Values from experiment

SrFeO3 (Pm-3m): Approximate solubility limit of Al in oxygen-deficient SrFe1-xAlxO3-δ: the cubic perovskite solid solution, with Fe and Al randomly distributed, forms from x = 0 up to about this x | measured | value 0.35 Al fraction x on the Fe site